Measured properties

SnH8Cl4O4 (Cc) was studied experimentally, and its unit cell equals 13.79 Å³ per atom.